Values from experiment

composition & method & electron affinity [eV] \\
\hline
Li2MnO3 (C2/m, film) & experiment & 3.5 \\